The conduction band of Zn0.97Cd0.03Se lies about 2.66 eV above its valence band. Cd₃PCl₃ is characterized by a band gap of 2.7 eV. The accepted value for the band gap of CdCr₂S₄ is approximately 1.6 eV. Cd has a band gap of 0 eV. It is a metal.